CuMnAs (Pnma, orthorhombic) by measurement -> unit cell a = 6.591 Å, b = 3.866 Å, c = 7.304 Å